Forbidden gap
- SrCl2: 7.5 eV
- SrSi6N8: 3.6 eV
- Sr3SbN: 1.15 eV
- Sr4Ta2O9: 4.81 eV
- Sr3Al2O6: 6.3 eV
- Sr2GaO3CuS: 2.43 eV
- RuSiTa: 0 eV
- Ba3Ta2Se9: 1.6 eV
- TaIrGe: 1.64 eV
- TaIrSn: 2.4 eV